The bandgap is 3.07 eV for Li2BaSnS4, 3.89 eV for Li0.062Ni0.938O, 3.9 eV for LiMgP0.83V0.17O4, 7.5 eV for cesium lithium yttrium chloride (Cs2LiYCl6), 5.6 eV for lithium metagallate (LiGaO2) and 2.18 eV for Li3GaP2.